Laboratory data

Researchers measured HfGe2 (Cmcm, polycrystal, 293 K) and found that its resistivity is 170 μΩ cm.